Values from experiment

Task: give the experimental result for C7H5N (C2/c, 123 K).
Answer: unit cell 10.85 Å³ per atom

Q: What unit cell has been measured for CuGaS2 (I-42d)?
A: a = 5.347 Å.

Task: give the experimental result for CF3SO2N3 (P21/c, 150 K).
Answer: unit cell a = 5.067 Å, b = 17.014 Å, c = 7.004 Å

Task: give the experimental result for GaTe (P63/mmc, film, 15.1 nm).
Answer: unit cell c = 16.61 Å

Task: give the experimental result for RbClO3 (R3m, powder, 298 K).
Answer: unit cell a = 6.089 Å, c = 8.174 Å

Q: What unit cell has been measured for ZrIrSi (Pnma, orthorhombic Co2Si-type, Pnma setting)?
A: a = 6.557 Å, b = 3.942 Å, c = 7.413 Å.

Task: give the experimental result for La2CuO4 (Cmce).
Answer: unit cell a = 5.352 Å, b = 13.157 Å, c = 5.4 Å, 13.58 Å³ per atom

Task: give the experimental result for BaZrF6 (Cmme, 293 K).
Answer: unit cell a = 7.681 Å, b = 11.357 Å, c = 5.511 Å

Task: give the experimental result for Sr5Mo2N7 (P-1).
Answer: unit cell 17.53 Å³ per atom

Q: What unit cell has been measured for Ba3Cr2O8 (R-3m)?
A: a = 5.757 Å, c = 21.388 Å, 15.74 Å³ per atom.

Task: give the experimental result for C12H10Cl4N2O4Pt (P-1, 100 K).
Answer: unit cell 12.29 Å³ per atom

Task: give the experimental result for NdFeO3 (Pnma, powder).
Answer: unit cell a = 5.584 Å, b = 7.764 Å, c = 5.453 Å